Sr2Cu(ClO)2's band gap is around 2.0 eV.

Potassium chloropalladite (K2PdCl4) has a band gap of approximately 1.83 eV.